LiNb0.55Ta0.45O3 is a wide-gap material with a band gap of approximately 3.97 eV.

Zinc tin trioxide is a wide-gap material. Its band gap is approximately 3.5 eV.

$E_g$(CsTaWO₆) = 3.5 eV.

Take the band gap of gadolinium orthoferrite (GdFeO₃) to be about 2.21 eV.